Table 9. Gap of some solids
Material	$E_g$ (eV)
Ba5In4Te4S7	2.13
Ba2Cr4GeSe10	0.64
BaRu4Sb12	0
BaBiClO2	3.71